Values from experiment

BaBiBS4 (C2/m, 293 K) | measured | unit cell 24.8 Å³ per atom